Take the gap of SrGa2Te4 to be 0.93 eV. Another example is ZnGa6Pb5S15, with a gap of 2.32 eV. The conduction band of Ga0.997B0.003Se lies around 1.96 eV above its valence band. GaCuO2 (Pna21) is a semiconductor. Its gap is 1.47 eV. Ca2FeOsO6 has a 1.2 eV gap. Consider NaFe(WO4)2, which has a gap of around 2.3 eV.